Calcium copper oxychloride possesses a band gap of 2.04 eV. The accepted value for the band gap of CuAlBrCl3 is about 4.39 eV. Red copper oxide (Cu2O) and SrCu2O2 have band gaps of 2.1 and 3.3 eV, respectively. Consider copper(II) pyrovanadate (Cu2V2O7), which has a band gap of 2.2 eV. How wide is the band gap in Cu2HgGeS4? It's approximately 1.6 eV. Hf3Fe(CuS4)2 and CuRhO2 have band gaps of 0.22 and 1.9 eV, respectively. Copper germanium sulphide (Cu2GeS3) has a 1.59 eV band gap. Cu2ZnSn0.8Si0.2Se4 is a semiconductor. Its band gap is approximately 1.3 eV.